| Material | $E_g$ (eV) |
|---|---|
| Cd3As1.32P0.68 | 0.23 |
| SrSnP | 0 |